What is the forbidden gap of CrSb? It has none, as it is a metal.

Consider CrBr3, which has a forbidden gap of 1.48 eV.

For IrCr3, the forbidden gap is zero.

TbCrO3 (E_g = 3.27 eV) is a wide-gap material.

The valence and conduction bands of Bi2CrO6 are separated by 2.05 eV.

For CdCr2Se4, E_g = 1.3 eV.